Laboratory data

| composition | unit cell, measured |
|---|---|
| Bi6.6Gd0.4Fe3Ti3O21 (Fmm2, orthorhombic six-layer Aurivillius, Fm2m setting) | a = 5.477 Å, b = 5.503 Å, c = 57.574 Å |
| SiO2 (P3121, 298 K) | a = 4.914 Å, c = 5.405 Å |
| H2C4S2N3 (P-1, 95 K) | 12.43 Å³ per atom |
| Er4RhIn (F-43m) | a = 13.425 Å |
| Cu2ZnSnS4 (I-4, powder) | a = 5.436 Å, c = 10.835 Å |
| SrTa2Bi2O9 (Cmc21) | a = 25.984 Å, b = 5.534 Å, c = 5.531 Å, 14.20 Å³ per atom |
| NaScSi2O6 (C2/c) | 11.38 Å³ per atom |
| Mn3P4H12N2O16 (P21/c, 293 K) | 9.97 Å³ per atom |